Some typical values of the band gap are 1.65 eV for KTbSe₄, 3.27 eV for TbCrO₃, 3.0 eV for Lu0.5Tb0.5VO4, 0.33 eV for Tb₄Ti(SeO)₄, 2.62 eV for TbV₂BiO₈, 1.61 eV for Cd0.97Be0.03Te, 0.21 eV for GeBi₄Te₇, 2.6 eV for Pr₂TeO₂, 1.8 eV for YbTe and 1.48 eV for CdTe.